Table 8. Band gap of some solids
Material	$E_g$ (eV)
LaCuGa3	0
CuGaSnSe4	1.42
Cu2BaSnSe4	1.72
Sr2ZnCu2(SeO)2	2.16